| Crystal | E_g (eV) |
|---|---|
| NaSc(SeO3)2 | 5.5 |
| AgGaSiSe4 | 2.63 |
| Gd4Ti(SeO)4 | 0.38 |
| GaV4Se8 | 0.17 |
| Tl4SnSe4 | 1.5 |
| LaS0.513Se0.487F | 2.35 |